Measured properties

FePd3 (Pm-3m, nanostructure, 300 K): First-shell coordination of the In dopant in L1_2 FePd3 by In K-edge EXAFS: about 12 neighbours, all Pd and no Fe, so In takes the Fe site rather than the Pd site (nanoparticles with Pd/In = 89/11 and Pd/Fe about 70/30 by atoms) by measurement -> value 12 Pd neighbours per In atom